Forbidden gap
- Nb₅Se₄: 0 eV
- CsH₃(SeO₃)₂: 4.77 eV
- Hf0.3Ti0.7Se2: 0.1 eV
- Se (hexagonal): 1.8 eV
- Sr₃Sc₂Cu₂Se₂O₅: 2.9 eV
- Pb₂Se₂O₇: 3.49 eV